BaZrS3
Band-gap energy: 1.81 eV

Ba2As2Se5
Band-gap energy: 1.45 eV

Ba2SnS5
Band-gap energy: 2.38 eV

BaSiN2
Band-gap energy: 4.1 eV

Ba3ScInO5Cu2S2
Band-gap energy: 2.41 eV

BaHf0.365Zr0.635S3
Band-gap energy: 1.89 eV

BaZnSnS4
Band-gap energy: 3.25 eV

Ba2CoWO6
Band-gap energy: 2.46 eV

BaGa2Sb2
Band-gap energy: 0.35 eV

BaTiS3
Band-gap energy: 0.3 eV